composition & method & value [cm-1] \\
\hline
CdCu2GeSe4 (I-42m, powder, 295 K): Frequency of the higher of two extra Raman peaks that appear in tetragonal Cu2CdGeSe4 when a nominal 5% of the Se is replaced by S & experiment & 361 \\
Ga2O3 (R-3c): Frequency of the second-highest Eu infrared TO phonon with all Ga of corundum Ga2O3 replaced by Al (sapphire); up from 474.3 cm-1 with no Al & experiment & 569.1 \\
Cl2 (Cmce): Raman frequency of the intramolecular Cl-Cl stretching mode (vibron) of solid chlorine compressed to 42 GPa; approximate absolute frequency, not a shift & experiment & 550 \\
GaN (P63mc, 80 K): Wavenumber of the infrared-active local vibrational mode assigned to the C acceptor on the N site, at 8.8e18 cm-3 carbon & experiment & 777.5 \\